Bandgap
- BaPrCuS₃: 2.1 eV
- BaZnBO₃F: 5.56 eV
- Ba₃In₂O₆: 2.8 eV
- BaHgGeSe₄: 2.49 eV
- Ba₄Ge₃S₉Cl₂: 2.91 eV
- Ba₂YGaTe₅: 1.08 eV
- BaZr0.92Fe0.08O3: 3.2 eV
- Ba₂GaSe₄: 1.63 eV
- Ba₃Y₄O₉: 5.59 eV
- Ba1.9Eu0.1MgSi2O7: 6.89 eV